| formula | refractive index, measured |
|---|---|
| GaS (P63/mmc, at 570 nm, beta, hexagonal layered, in the basal plane, 300 K) | 2.8 |
| Zn1.002Te0.970Sb0.028 (F-43m, film) | 2.8 |
| Ca3MgSi2O8 (P21/c, at 589 nm, middle principal value) | 1.7 |
| Mg3SiO4F2 (Pnma, powder, at 589 nm, least principal value) | 1.5 |
| Tl2MgS2O14H12 (P21/c, powder, at 589 nm, greatest principal value) | 1.6 |
| Al1.08Ga0.92O3 (R-3c, along c) | 1.8 |
| CaZn(SiO3)2 (C2/c, powder, at 589 nm, middle principal value) | 1.7 |
| BaGe4O9 (P321, at 589 nm, along c) | 1.8 |